Some typical values of the band-gap energy are 6.53 eV for NH4Zn2BO3Cl2, 1.6 eV for ZnSnP14, 4.75 eV for ZnI2, 1.63 eV for Cu2ZnGeSe4, 2.45 eV for CaMgZnN2 and 2.12 eV for CsZnLaTe3.